Going from C₅H₆IN₃O₂ to silicon nitride (Si₃N₄), the gap rises from 2.53 eV to 5.05 eV.

Zn0.9Ge0.9Ga0.2N2 exhibits a gap of 3.05 eV.

(NH₄)₂PtI₆ possesses a gap of 1.36 eV.